Consider Nb2SnO6, which has an energy gap of around 2.3 eV.

Nb3Sn is a metal ($E_g$ = 0 eV).

Ba2SnSe3F2 is a semiconductor. Its energy gap is 2.49 eV.

The accepted value for the energy gap of BaSnS2 is around 2.4 eV.

$E_g$(Ca2SnS4) = 2.32 eV.

The accepted value for the energy gap of CdSnSCl2 is 2.87 eV.